Some typical values of the band gap are 0 eV for Nb3B4, 1.8 eV for Rb7NbAs4, 2.67 eV for PbFe0.5Nb0.5O3, 2.39 eV for chromium niobate, 0 eV for Nb2Se3, 0 eV for IrNb, 4.73 eV for europium orthoniobate (EuNbO4), 0 eV for Nb3Pt, 2.6 eV for RbPb2Nb3O10 and 1.8 eV for K7NbAs4.